Table 4. Band gap of some solids
Material	$E_g$ (eV)
GdRh₃B	0
Gd₂SO₂	4.6